Measured properties

[experimental] MnAs (P63/mmc, hexagonal NiAs-type, 4.2 K): saturation moment per atom = 1.725 μB
[experimental] MnSnTeO6 (P321, powder, chiral trigonal, MnSb2O6 type, 2.5 K): saturation moment per atom = 0.5444 μB
[experimental] Mn1.8Fe1.2Sn (P63/mmc, 5 K): saturation moment per atom = 1.101 μB